Values from experiment

compound	band gap (measured) [eV]
HfS3 (P21/m, nanostructure, monoclinic ZrSe3-type, UV-vis-NIR absorption)	2.0
Ti0.96Gd0.04O2 (I41/amd, nanostructure, diffuse reflectance, 295 K)	3.1
GaTe (C2/m, micro-photoluminescence)	1.7
SrTi0.9Zr0.1O3 (Pm-3m, UV-visible absorption onset)	3.2
RbGdS2 (R-3m, band edge in photoluminescence excitation)	3.9
SrB6 (Pm-3m, surface, cubic hexaboride (CaB6 type), ARPES, 20 K)	1.0
Zn(RhO2)2 (Fd-3m, film)	2.1
Na3InP2 (P21/c, powder, UV-Vis reflectance)	1.4
In0.8Ga0.2As (F-43m, zinc blende, photoluminescence, 300 K)	0.5
Cu3NaSn2O6 (C2/c, powder, diffuse reflectance at room temperature)	2.2
HfSe2 (P-3m1, transmittance and thermoreflectance, 300 K)	1.2
AlN (F-43m, film)	5.3